Table 1. Band gap of some solids
Material	Eg (eV)
KGaGeSe₄	2.32
Ga₃Zr₅	0
lutetium gallium garnet (Lu₃Ga₅O₁₂)	5.53
gallium monotelluride	1.66